How wide is the band gap in lithium peroxide? It's 3.0 eV. For BiMnVO5, Eg = 1.8 eV.